Bi₂Rb has a forbidden gap of 0 eV. It is a metal.

It takes 4.96 eV to lift an electron across the forbidden gap of Rb₂HC₃N₃O₃.